Table 8. Band gap of some solids
Material	E_g (eV)
Dy	0
Er3GaS6	3.08
LaErS3	1.6
Er	0
SrEr2S4	3.54
ErMn6Sn6	0
CsZnErTe3	2.12
Er2S3	2.58
EuCu5	0
Eu(ZnAs)2	1.12